Task: give the experimental result for FeH16C4N2Cl4 (Pccn, 296 K).
Answer: unit cell a = 7.26 Å, b = 7.31 Å, c = 21.74 Å, 10.7 Å³ per atom

Q: What unit cell has been measured for Sr3V2O8 (R-3m, powder, 295 K)?
A: a = 5.62 Å, c = 20.11 Å.